What is the band gap of Cr5Si3? It has none, as it is a metal.

The conduction band of Al2(FeSi)3 lies around 0.18 eV above its valence band.

How wide is the band gap in SiC (α)? It's about 3.0 eV.

For Nb5SiB2, the band gap is zero.